CsNiI3 exhibits a forbidden gap of about 1.47 eV.

Ni2Mo3O8 has a wider forbidden gap (1.7 eV) than ZrNiSn (0.46 eV).

Ni3Sn2S2 is a metal ($E_g$ = 0 eV).

NiMnSb has a forbidden gap of 0 eV. It is a metal.

What is the forbidden gap of TmNiSb? It is around 0.26 eV.